Measured properties

[measured] NbC (Fm-3m, polycrystal, 2173 K): Approximate solubility limit of MoC1-x in rock-salt NbC at 1900 °C, with Mo replacing Nb in a carbon-deficient monocarbide (a phase boundary, not an energy): value = 83 mol% MoC1-x